| Crystal | Energy gap (eV) |
|---|---|
| Sr2Ni0.4Zn0.6TeO6 | 3.86 |
| Sr2GaO3CuS | 2.43 |